Yb(MnSb)2
Gap: 0.4 eV

YbCdSn
Gap: 0 eV

YbFe4P12
Gap: 0 eV

ytterbium sesquioxide
Gap: 4.9 eV

NaYbS2
Gap: 2.7 eV

ytterbium (Yb)
Gap: 0 eV